Pb₂GeSe₄ has a band gap of 1.42 eV. It takes 4.2 eV to lift an electron across the band gap of BeSe. For BaHgGeSe₄, $E_g$ = 2.49 eV. Take the band gap of K0.8Fe1.6Se2 to be 0.5 eV. RbH₃(SeO₃)₂'s band gap is approximately 4.84 eV. Tl₂SiSe₃ is a semiconductor. Its band gap is 2.1 eV. What is the band gap of AgBi(PSe₃)₂? It is 1.4 eV. The accepted value for the band gap of Ba₂Cr₄GeSe₁₀ is approximately 0.64 eV. $E_g$(NaAsSe₂) = 1.87 eV. Pd₄Se is a metal ($E_g$ = 0 eV).